The forbidden gap of LaRhIn₅ is 0 eV, as it is metallic.

For Sr₃B₆Rh₈, the forbidden gap is zero.